LaS0.108Se0.892F is characterized by a band gap of approximately 2.23 eV.

BaMgF4 has a wider band gap (9.5 eV) than U3F12(H2O) (3.8 eV).

NiF2 is characterized by a band gap of about 9.0 eV.

NaF (E_g = 11.5 eV) is an insulator.

CsBe2BO3F2 (E_g = 8.23 eV) is an insulator.

AlF3 is an insulator with a band gap of 11.0 eV.

Take the band gap of BaSF to be about 2.7 eV.

How wide is the band gap in MgF2? It's about 12.2 eV.

Another example is Sr2TiO3F2, with a band gap of 3.36 eV.